## Zn4Si2H4O10 (Imm2, orthorhombic hemimorphite)
Measured results
shear modulus: 27 GPa